Consider Fe1.4Ga0.6O3, which has a band gap of around 2.46 eV.

In0.8Ga1.2HgSe4's band gap is about 1.89 eV.

TiGa3 is metallic, so its band gap is 0 eV.

Al0.8Ga0.2Sb exhibits a band gap of about 1.49 eV.

PtGa2 has a band gap of 0 eV. It is a metal.

How wide is the band gap in Li0.1Zn0.9Ge1.1Ga0.9N3? It's around 3.1 eV.

Another example is LiGaSe2, with a band gap of 3.57 eV.

It takes 1.5 eV to lift an electron across the band gap of NiGa2S4.

Y3GaS6 is a semiconductor with a band gap of around 2.88 eV.

Co2MnGa is a metal (E_g = 0 eV).